In2Mo15Se19 has no band gap: it is a metal.

InPS4 has a band gap of approximately 3.44 eV.

How wide is the band gap in Eu3In2P4? It's around 0.5 eV.

InPt3 is metallic, so its band gap is 0 eV.